The band gap is 0 eV for UIr2Zn20, 3.17 eV for cesium hexachlorouranate(IV), 0 eV for U3Ir and 0 eV for UCo2Zn20.